The bandgap is 0 eV for Rb0.25WO3, 0 eV for CaRbFe4As4, 2.45 eV for Rb1.56Ni0.78Ti7.22O16 and 3.1 eV for rubidium metavanadate.